| Compound | $E_g$ (eV) |
|---|---|
| Bi2Te1.5S1.5 | 0.2 |
| SnSe0.9Te0.1 | 0.76 |
| tellurium (Te) | 0.33 |
| PbTe0.6Se0.35S0.05 | 0.31 |
| Mn(BiTe2)2 | 0.17 |
| Cd0.95Mn0.05Te | 1.66 |